Tl7Sb2 is a metallic conductor, and has no band gap.

What is the band gap of Ga0.878In0.122As0.113Sb0.887? It is 0.58 eV.

What is the band gap of TlSbS2? It is 1.56 eV.

TaSb2 has no band gap: it is a metal.